The band gap is 0.7 eV for ZnSnAs2, 0 eV for SnTa3, 3.54 eV for Li4SnS4, 3.65 eV for BaSn(PO4)2, 3.4 eV for SnBr2, 1.41 eV for Sn3Se5S, 1.82 eV for Cs2Sn0.5Ti0.5Br6, 2.44 eV for Cs2Sn2S6, 2.2 eV for K2CdSnS4 and 2.0 eV for SnIn4S8.